Table 8. Forbidden gap of some solids
Material	$E_g$ (eV)
HfOs₂	0
Hf₃Co(CuS₄)₂	0.22
CsHfCuSe₃	1.2
HfS0.51Se1.49	1.35
Hf₃SeS₅	1.73
BaHf0.64Zr0.36S3	1.96